formula	value (experimental) [A]
AlNi3 (Pm-3m, polycrystal): Fe-Ni nearest-neighbour bond length around Fe in Ni3Al with Fe added in place of Al (Fe mostly on Al sites, at most 25% on Ni sites); constant with Fe content, and shorter than the 2.52 A average spacing from diffraction	2.49
AlN (P63mc, film): Mean Sc-N nearest-neighbour bond length (+/- 0.03 A) for four-coordinated Sc on the Al site of wurtzite AlN with 25% of Al replaced by Sc; longer than the Al-N bond of about 1.9 A in pure AlN	2.11
In (I4/mmm, powder, 78 K): Lattice constant a of the face-centred tetragonal cell (√2 times the a of the body-centred I4/mmm cell) of indium with 13.061 at.% Pb, at 78 K	4.566
SnO2 (P42/mnm, film): Distance from Pt on the Sn site to its second-nearest Sn neighbours (corner-sharing octahedra) in rutile SnO2 with 5 at% Pt (the matching Sn-Sn distance in undoped SnO2 is 3.73 A)	3.68